{"formula": "Kr (P63/mmc, 295 K): Frequency of the Raman-active E2g phonon of hcp krypton compressed to 75 GPa at room temperature (applied pressure, not uniaxial stress); it has risen with compression from 90 cm-1 at about 20 GPa", "source": "experimental", "value [cm-1]": 145}
{"formula": "TiN (Fm-3m, film): Position of the disorder-induced acoustic Raman band of rock-salt TiN with 30% of the Ti replaced by Hf; the band lies higher, at 295 cm-1, with 10% Hf", "source": "experimental", "value [cm-1]": 272}
{"formula": "ZnSe (F-43m, polycrystal, 10.5 K): Energy of the lowest 5T2 level of dilute substitutional Fe2+ in ZnSe above its 5E ground level (zero-phonon line of the internal d-d absorption, at 10.5 K)", "source": "experimental", "value [cm-1]": 2737}
{"formula": "C (Fd-3m, film): Approximate frequency of the Ge-C local vibrational mode of substitutional carbon at the Ge-rich end of diamond-cubic C(1-x)Ge(x), with nominal carbon up to 7 at.% (x of 0.93 or more), only a small part of it substitutional", "source": "experimental", "value [cm-1]": 530}
{"formula": "TePb (Fm-3m): Frequency of the local vibrational mode of S substituting for Te in PbTe (dilute limit, from crystals with 2% and 5% S), lying above the host's optical band", "source": "experimental", "value [cm-1]": 151}
{"formula": "CaSe (Fm-3m): Photon energy of the A-band emission (6s6p triplet down to the 6s2 1S0 ground state) of Bi3+ dopants in CaSe; Bi amount not stated", "source": "experimental", "value [cm-1]": 20200}
{"formula": "WSe2 (P63/mmc, film, 1 layer, 5 K): Raman frequency of the new mode, assigned to an A1' W-Te vibration and absent from pure WSe2, that appears in monolayer WSe2 when 4% of the Se is replaced by Te, at 5 K", "source": "experimental", "value [cm-1]": 191}
{"formula": "Ga2O3 (R-3c, film): Frequency of the highest Eu infrared TO phonon of corundum Ga2O3 with 37% of Ga replaced by Al; up from 568.5 cm-1 with no Al, towards 633.6 cm-1 in Al2O3. Printed as 590.(3); the uncertain last digit is left off", "source": "experimental", "value [cm-1]": 590}
{"formula": "SiC (P63mc, 4-layer polytype, 295 K): Wavenumber of the zone-centre LO Raman mode of 4H-SiC under 50 GPa of quasi-hydrostatic compression at room temperature, raised from 964 cm-1 at ambient pressure", "source": "experimental", "value [cm-1]": 1128.5}
{"formula": "Nb3Br8 (R-3m, nanostructure, 2 layers): Average downshift of the Raman mode frequencies of Nb3Br8 on thinning from bulk (48 nm flake) to a bilayer, at room temperature (bulk minus bilayer; positive means softer in the bilayer)", "source": "experimental", "value [cm-1]": 1}
{"formula": "AgTe3I (Pmna, 295 K): Wavenumber of the upper of two Se-Te ring-stretching Raman bands that appear at room temperature when one third of the Te is replaced by Se (AgISeTe2); it is absent in pure AgTe3I", "source": "experimental", "value [cm-1]": 221}
{"formula": "Nb3Br8 (R-3m, nanostructure, 2 layers): Downshift of the A1g Raman mode of Nb3Br8 at 119.97 cm-1 on thinning from bulk to a bilayer (118.12 cm-1), the largest shift of any mode, at room temperature (bulk minus bilayer; positive means softer in the bilayer)", "source": "experimental", "value [cm-1]": 1.85}
{"formula": "MgTa2O6 (P42/mnm, powder, 295 K): Position of the strongest Raman mode (A1g Ta-O stretch) in MgTa2O6 with oxygen vacancies (blackened by annealing in argon at 1773 K for 10 h; vacancy amount not measured), slightly lower than the 704.9 cm-1 of the as-grown, air-grown crystal; spectral resolution about 1 cm-1", "source": "experimental", "value [cm-1]": 704.3}
{"formula": "TaTe4 (P4/mcc, 295 K): Frequency of the highest Raman-active mode (metal-dominated Eg) with all Ta replaced by Nb (x = 1 in Ta1-xNbxTe4), up from 174.6 cm-1 in TaTe4 (x = 0), at room temperature", "source": "experimental", "value [cm-1]": 213.8}
{"formula": "Bi (R-3m, 295 K): Raman frequency of the host-like Bi-Bi A1g mode with 15% of the Bi replaced by Sb, at room temperature", "source": "experimental", "value [cm-1]": 99.929}
{"formula": "NiO (R-3m, film): Approximate softening (positive means a lower frequency) of the in-plane TO phonon of NiO at room temperature under 0.48% biaxial tensile strain in the cubic (001) plane, relative to a relaxed film at 396.9 cm-1. The strain is not along [111]", "source": "experimental", "value [cm-1]": 19}
{"formula": "InP (F-43m): Internal d-d excitation energy of dilute Fe2+ on the In site in InP: zero-phonon absorption line from the lowest 5E level to the lowest 5T2 level at low temperature (positive = 5T2 above 5E)", "source": "experimental", "value [cm-1]": 2843.9}
{"formula": "TaTe4 (P4/mcc, 295 K): Approximate frequency of the Ta-like high-frequency Eg Raman mode in mixed Ta1-xNbxTe4 (x = 0.2 to 0.6) at room temperature; two-mode behaviour: it stays pinned near the TaTe4 value (174.6 cm-1), weakens as Nb is added and vanishes for x above 0.6", "source": "experimental", "value [cm-1]": 170}
{"formula": "Cs2SiF6 (Fm-3m, powder, 300 K): Frequency of the weak Raman line (Eg Si-F stretch) with all Cs replaced by K, i.e. in the cubic end member K2SiF6; up from 474 cm-1 in pure Cs2SiF6. End members only, no mixed crystal was measured", "source": "experimental", "value [cm-1]": 480}